Band gap
- YbOs4Sb12: 0 eV
- YbCu2Ge2: 0 eV
- YbPdCu4: 0 eV
- CeYbS3: 1.3 eV
- YbAlO3: 5.0 eV
- YbB6: 0.3 eV